The accepted value for the band gap of Zn2InGaO5 is 3.23 eV.

It takes approximately 1.35 eV to lift an electron across the band gap of InP.